Energy gap
- Mg0.375Mn0.625GeN2: 2.7 eV
- BaTaO2N: 1.8 eV